Band gap
- NaRhO₂: 1.8 eV
- CeRhSi₃: 0 eV
- Rh₄Sn₁₃Sr₃: 0 eV
- PrRh₂Si₂: 0 eV